Consider NdZnAsO, which has a band gap of approximately 1.9 eV. For LaOMnAs, the band gap is approximately 1.07 eV. GaP0.8As0.2 has a 2.2 eV band gap. The band gap of NdCoAsO is 0 eV, as it is metallic. BaNi2As2 is a metal, with no band gap. Another example is As2O3, with a band gap of 4.0 eV.